Eg(AgLaSiS4 (P21/c)) = 3.33 eV. What is the band gap of SrAlSiH? It is 0.63 eV. Going from OsSi to SrZnSiSe4, the band gap rises from 0.34 eV to 1.93 eV.